Energy gap
- Li5GaSe4: 3.2 eV
- Zn0.76Ga0.24N0.24O0.76: 2.83 eV
- CdGa2Se4: 2.43 eV
- AuGa: 0 eV
- EuGa2Te4: 1.1 eV
- CdGa2S2Se2: 2.67 eV
- GaPt: 0 eV
- CuGa0.95In0.05S2: 2.41 eV
- Gd2Cl3: 0.85 eV
- GdFeO3: 2.21 eV